Measured properties

composition, source, unit cell
"Tl2Cr3O12 (Pbcn, 293 K)", measured, "a = 12.869 Å, b = 8.716 Å, c = 8.699 Å, 14.35 Å³ per atom"
"C11H7ClO3 (P-1, 290 K)", measured, 10.87 Å³ per atom
"Mn3TeO6 (R-3, powder, trigonal corundum-related, Mg3TeO6 type, 300 K)", measured, "a = 8.868 Å, c = 10.673 Å"
"C10H8CoN6O4S2 (P-1, 293 K)", measured, 11.43 Å³ per atom
Cu2.09Zn1.06Ge0.95Se4 (I-4), measured, "a = 5.61 Å, c = 11.043 Å"
"B12As2 (R-3m, powder, rhombohedral, alpha-boron related, hexagonal setting)", measured, "a = 6.135 Å, c = 11.894 Å"
"C19H24CoN10S2 (P-1, 296 K)", measured, 10.86 Å³ per atom
"C49H26 (P1, 120 K)", measured, 10.42 Å³ per atom
"C10H10Br4Cl2N2O2U (P-1, 293 K)", measured, 15.84 Å³ per atom
BaMn(CO3)2 (R-3m), measured, "a = 5.092 Å, c = 17.309 Å"
"Y0.25Sc0.7Ni2 (Fd-3m, C15 cubic Laves (MgCu2 type))", measured, a = 6.98 Å
"Ca4EuB3O10 (Cm, powder, 295 K)", measured, "a = 8.105 Å, b = 16.042 Å, c = 3.566 Å"
"CH3N5 (P-1, 150 K)", measured, 9.70 Å³ per atom
Sr2Mn3As2O2 (I4/mmm), measured, a = 4.16 Å
"OsB2 (Pmmn, powder, orthorhombic OsB2 type, Pmmn setting, 300 K)", measured, "a = 4.686 Å, b = 2.873 Å, c = 4.078 Å"
Rb2Be3Cd2F12 (P213), measured, "a = 10.385 Å, 14.74 Å³ per atom"
"Bi4Te5 (P-3m1, powder)", measured, c = 54.341 Å
"Co3Ta (Pm-3m, 295 K)", measured, a = 3.647 Å
KAuSe (Cmcm), measured, "a = 6.494 Å, b = 8.107 Å, c = 6.672 Å, 29.27 Å³ per atom"
"ZrAs2 (Pnma, 170 K)", measured, "a = 6.796 Å, b = 3.685 Å, c = 9.021 Å"
"MnH9N2Cl3O2 (P21/c, 293 K)", measured, 11.33 Å³ per atom
LaIn2Pd (Cmcm), measured, "a = 4.638 Å, b = 10.743 Å, c = 7.464 Å"
"Ni2W3N (P4132, powder)", measured, a = 6.663 Å
"Dy2O2S (P-3m1, powder)", measured, c = 6.597 Å
Hf1.9Zr0.1Si (I4/mcm), measured, a = 6.547 Å
"H5C4SN2Cl (Cmcm, 295 K)", measured, "a = 8.017 Å, b = 12.911 Å, c = 6.542 Å, 13.02 Å³ per atom"
"NaBiF6 (R-3, powder)", measured, "a = 5.468 Å, c = 15.16 Å"
CsCaI3 (Pnma), measured, "a = 8.623 Å, b = 12.282 Å, c = 8.555 Å"
TlSb3S5 (P21/c), measured, 25.59 Å³ per atom
"Cs1.99Sn0.99In0.01I5.98 (Fm-3m, doped, cubic vacancy-ordered double perovskite)", measured, a = 11.65 Å
TlGaSe2 (Cc), measured, 27.91 Å³ per atom
Th2N2Te (I4/mmm), measured, "a = 4.094 Å, c = 13.014 Å"